Na2H3C3N3O4
Band gap: 5.06 eV

C8H22N2O20
Band gap: 4.01 eV

BeO
Band gap: 10.6 eV

SnO
Band gap: 0.7 eV

Ba3In2Cu2Se2O5
Band gap: 1.32 eV

RbH3(SeO3)2
Band gap: 4.84 eV

Ti3GaO
Band gap: 0 eV

Y3Si5N9O
Band gap: 4.0 eV

PbSeO4
Band gap: 4.3 eV

AgLu(MoO4)2
Band gap: 3.08 eV